For KCo₂As₂, the bandgap is zero. SmZnAsO possesses a bandgap of about 1.9 eV. The bandgap of V₃As is 0 eV, as it is metallic. E_g(GaAs) = 1.42 eV. Cs₂Cr₃As₃ has a bandgap of 0 eV. It is a metal. GaAs0.6P0.4 is characterized by a bandgap of 1.91 eV.